Reported measurements

When C27H20OSe2 (P-1) is measured, the melting point is 495 K.

When C2HCl5 (P21/c) is measured, the melting point is 244 K.

Researchers measured NdZn (Pm-3m) and found that its melting point is 1200 K.

Researchers measured SnPSe3 (P21/c) and found that its melting point is 947 K.

When KBH4 (Fm-3m, powder) is measured, the melting point is 898 K.

When LaGaO3 (R3c) is measured, the melting point is 1970 K.

Researchers measured Cs3TbCl6 (Fm-3m) and found that its melting point is 1150 K.

When C17H20N2O4 (P21/c) is measured, the melting point is 407 K.

When Na3Sb (P63/mmc) is measured, the melting point is 1130 K.

When C24H30N2O2S2 (P21/c) is measured, the melting point is 395 K.